MnS2
Band gap: 2.0 eV

S
Band gap: 2.6 eV